Table 8. Band gap of some solids
Material	$E_g$ (eV)
CeRu4As12	0.1
Mn2As4H32S16N8	2.31
RbEuAsS3	2.0
Ba2As2S4.8Se0.2	1.92